Measured properties

composition, source, unit cell
"Y2NiAl4Ge2 (I4/mmm, polycrystal)", lab-measured, c = 19.36 Å
"Ce2Co3Ge5 (Ibam, powder, orthorhombic U2Co3Si5 type)", lab-measured, a = 9.8 Å
AlH12N3O15 (C2/c), lab-measured, 9.6 Å³ per atom
"SmCo2Ge2 (I4/mmm, powder)", lab-measured, "a = 4.01 Å, c = 10.12 Å"
"H7C3N3O5 (C2/c, 150 K)", lab-measured, 8.9 Å³ per atom
HoAu (Pm-3m), lab-measured, "a = 3.54 Å, 22.2 Å³ per atom"
"ICl3 (P-1, 123 K)", lab-measured, 29.2 Å³ per atom
PtPb (P63/mmc), lab-measured, "a = 4.25 Å, c = 5.46 Å, 21.3 Å³ per atom"